Experimental results

| compound | value [muB per metal atom], experimental |
|---|---|
| Mn2AlB2 (Cmmm, powder, 3 K): Antiferromagnetic ordered moment, averaged over the mixed Mn/Fe site, with 54% of the Mn in Mn2AlB2 replaced by Fe (0.71 muB quoted for undoped Mn2AlB2) | 0.83 |
| Mn2AlB2 (Cmmm, powder, 8 K): Ferromagnetic ordered moment, averaged over the mixed Mn/Fe site, with 90% of the Mn in Mn2AlB2 replaced by Fe | 1.25 |